Reported measurements

formula, source, value [muB per atom]
"Mn3Ga (I4/mmm, 5 K): Net moment, averaged per atom, of Mn2.8Ga (0.2 Mn missing per formula unit, read by the authors as vacancies mainly on the 2b site) at 5 K in 5 T, not fully saturated; up from 0.26 in Mn3Ga", lab-measured, 0.29
CoPt (P4/mmm): Net moment of ferromagnetic L1_0 CoPt averaged over Co and Pt atoms (half the moment per CoPt formula unit); the higher of two quoted experimental values, lab-measured, 0.98